Reported measurements

Experiment gives CdH4C4O6 (R-3, 291 K) a unit cell of a = 11.767 Å, c = 14.927 Å, 13.26 Å³ per atom.
Experiments find that YFe2 (Fd-3m, powder, C15 cubic Laves phase, 300 K) has a unit cell of a = 7.357 Å.
Experiment gives BaFe2O4 (Cmc21) a unit cell of a = 8.438 Å, b = 18.998 Å, c = 5.38 Å, 15.40 Å³ per atom.
Experiments find that TbGe2Rh2 (I4/mmm) has a unit cell of a = 4.114 Å, c = 10.3 Å, 17.43 Å³ per atom.